Band gap
- Cu2.09Zn1.06Ge0.95Se4: 1.31 eV
- Cu0.75Ag0.2InTe2: 0.93 eV